Table 6. Bandgap of some solids
Material	$E_g$ (eV)
LuPd₂Si₂	0
UFe₂Si₂	0
Cr₃Si	0
Si₃N₄	5.05